BiOBr0.625I0.375
Band gap: 1.84 eV

Y4S3(Si2O7)
Band gap: 3.6 eV

ZnTiO3
Band gap: 3.1 eV

SmOCl
Band gap: 4.74 eV

BiCuSO
Band gap: 1.07 eV

Ca2SnO4
Band gap: 5.05 eV

Ag2MoO4
Band gap: 3.38 eV

CuCrO2
Band gap: 3.2 eV

Mn2O3
Band gap: 0.45 eV

NiOOH
Band gap: 1.75 eV